The gap of Cu₂ZnSiSe₄ is about 2.2 eV.

It takes around 2.13 eV to lift an electron across the gap of BaV₂SeO₈.

PdSbSe has no gap: it is a metal.

For In₄Se₃, Eg = 0.65 eV.